C14H10 is known to have a band gap of approximately 3.9 eV. Tetraboron carbide (B4C) is known to have a band gap of 2.09 eV.